Ca₃Cu₂O₄Cl₂ (Eg = 1.4 eV) is a semiconductor.

Gd₂Sn₂O₇ is a wide-gap material. Its forbidden gap is 4.9 eV.

The forbidden gap of Cu₆Ge₆O₁₈ is 3.47 eV.

Nb₈Cu₂O₂₁ has a 1.65 eV forbidden gap.

Li₃PO₄ (Eg = 8.0 eV) is an insulator.

The accepted value for the forbidden gap of CdTeO₃ is around 3.9 eV.

The forbidden gap is 2.5 eV in CoCr₂O₄, against 2.27 eV in Ta0.5Hf0.5N0.5O1.5.

The accepted value for the forbidden gap of Bi₇O₅F₁₁ is 4.05 eV.

Na₂IrO₃ is known to have a forbidden gap of 0.42 eV.